Ag2ZnGeS4 has a wider bandgap (2.5 eV) than K2Hg3Sn2S8 (2.4 eV). Another example is PbGeS3, with a bandgap of around 2.57 eV. Na3PS4 ($E_g$ = 4.05 eV) is a wide-gap material.